Cu7GeSe5I and Cu3PS3Se have gaps of 1.37 and 2.06 eV, respectively. Cuprous azide possesses a gap of 4.17 eV. Sr3Sc2Cu2Se2O5 and SrCu2O2 have gaps of 2.9 and 3.3 eV, respectively. CsCuZrS3 is known to have a gap of 1.42 eV.